What is the band gap of RbFe2As2? It has none, as it is a metal. The band gap in LaBiFe2O6 amounts to about 2.17 eV. Iron orthoniobate (FeNbO4) is known to have a band gap of 2.05 eV. FeAgO2 is a semiconductor whose band gap is 1.82 eV. Yttrium orthoferrite's band gap is about 2.6 eV. The valence and conduction bands of YbFO are separated by 2.1 eV. Another example is Ba3FeS4Cl, with a band gap of 1.65 eV. Er2Fe3Si5 is metallic, so its band gap is 0 eV. Neodymium orthoferrite (NdFeO3) is a semiconductor. Its band gap is approximately 2.06 eV. FeSi4P4 is a semiconductor with a band gap of about 1.18 eV.